The bandgap of CoGeTe is about 0.6 eV.

For YCo2, the bandgap is zero.